PbClF
Band gap: 5.2 eV

PbBi2Se4
Band gap: 0.32 eV

AuPb3
Band gap: 0 eV

PbO (tetragonal)
Band gap: 1.9 eV

RbPb2Cl2Br3
Band gap: 3.62 eV

PdSn
Band gap: 0 eV

YbPd2Sn
Band gap: 0 eV

Li2PdO3
Band gap: 2.29 eV

PdSSe
Band gap: 0.65 eV

Pd1.5Te2
Band gap: 0 eV